ZrSiO₄ (E_g = 6.5 eV) is an insulator. What is the forbidden gap of ZrS₂? It is approximately 1.68 eV. The accepted value for the forbidden gap of BaZr0.9999Bi0.0001O3 is around 4.9 eV. ZrSe₃ exhibits a forbidden gap of around 1.1 eV. RbCuZrSe₃ possesses a forbidden gap of around 0.95 eV. With a forbidden gap of 1.16 eV, ZrSnS₃ is a semiconductor.